Ba₃Sc₂Cu₂Se₂O₅ possesses an energy gap of 3.09 eV.

BaAl₂S₄ is characterized by an energy gap of around 4.1 eV.

It takes about 4.9 eV to lift an electron across the energy gap of BaZr0.999Bi0.001O3.

What is the energy gap of BaNi₂As₂? It has none, as it is a metal.

The accepted value for the energy gap of Ba₂AlSbS₅ is 2.57 eV.

Another example is Ba4Hf1.056Zr2.944S12, with an energy gap of 1.88 eV.